Ni₂B has a band gap of 0 eV. It is a metal.

The accepted value for the band gap of BPS₄ is 3.3 eV.

For AlSnBO₄, the band gap is around 3.73 eV.

What is the band gap of UB₄? It has none, as it is a metal.